The energy gap is 2.14 eV for TlSn₂I₅ and 1.79 eV for CsI₃.